The valence and conduction bands of C₂₄H₂₆N₂O₂S₂ are separated by approximately 2.74 eV.

With a bandgap of approximately 2.7 eV, NaYbS₂ is a semiconductor.

The valence and conduction bands of zinc monosulfide (ZnS) are separated by about 3.67 eV.

The conduction band of Na₆Cd₇S₁₀ lies approximately 2.62 eV above its valence band.